Another example is magnesium dibromide (MgBr2), with a band gap of around 8.2 eV. CuSe3Br is a semiconductor with a band gap of around 2.0 eV. The valence and conduction bands of bismuth sulfobromide are separated by 1.88 eV. CsSnCl0.3Br2.7 is a semiconductor. Its band gap is 1.87 eV.